Reported measurements

- TiAl2 (I41/amd): Maximum solid solubility of Fe in TiAl2 at 800 and 1000 °C, as a share of all atoms: value (measured) 2.5 at%